| Compound | Band gap (eV) |
|---|---|
| CeNiIn4 | 0 |
| CeRh | 0 |
| CePd2Si2 | 0 |
| CeSb | 0 |
| CeIrGe3 | 0 |
| CeClO | 3.05 |
| CeCu3Al2 | 0 |
| CeRu4As12 | 0.1 |
| CeCrB4 | 0 |
| CeCd3P3 | 0.75 |